Laboratory data

As measured, Ba3Y2B6O15 (Ia-3, 153 K) is found to have a unit cell of a = 14.25 Å, 13.9 Å³ per atom.

HfVGe (I4/mmm) was studied experimentally, and its unit cell equals c = 14.34 Å.

KIn9Co2 (P6/mmm, 293 K) was studied experimentally, and its unit cell equals a = 8.79 Å, c = 4.24 Å, 23.6 Å³ per atom.

As measured, CaRuO3 (Pnma) is found to have a unit cell of a = 5.53 Å, b = 7.65 Å, c = 5.34 Å, 11.3 Å³ per atom.

As measured, Gd2CuO4 (I4/mmm, 295 K) is found to have a unit cell of a = 3.89 Å, c = 11.88 Å.

KFeSiO4 (Pna21, powder) was studied experimentally, and its unit cell equals a = 8.58 Å.

As measured, KNbTeO6 (Fd-3m) is found to have a unit cell of a = 10.23 Å.

As measured, Ca2CuO2Cl2 (I4/mmm, tetragonal K2NiF4-type, 300 K) is found to have a unit cell of a = 3.87 Å, c = 15.04 Å.